The bandgap in Cu2CdGeS1.6Se2.4 amounts to 1.61 eV.

ZnTm₂S₄ is known to have a bandgap of around 3.6 eV.

For Ag₂SO₃, E_g = 3.31 eV.

For Ga₂S₃, E_g = 2.84 eV.

Pb₅Sb₈S₁₇ and Pb₄(BO₃)₂SO₄ have bandgaps of 1.5 and 3.65 eV, respectively.